Forbidden gap
- lithium aluminum diselenide: 3.6 eV
- Li3Sb (hexagonal): 1.0 eV